BaF2
Energy gap: 10.59 eV

Ba5Ta4O15
Energy gap: 3.9 eV

BaTi4O9
Energy gap: 3.7 eV

BaSn3
Energy gap: 0 eV

BaSn(PO4)2
Energy gap: 3.65 eV

BaGa2SnSe6
Energy gap: 1.95 eV